CsInSe2 exhibits a band gap of 2.81 eV. CuGa0.75In0.25Se2 possesses a band gap of about 1.46 eV. YCuOSe's band gap is approximately 2.58 eV. CuInSnSe4 has a band gap of 0.71 eV. Take the band gap of NiPSe3 to be 1.2 eV. What is the band gap of HgCr2Se4? It is 0.84 eV.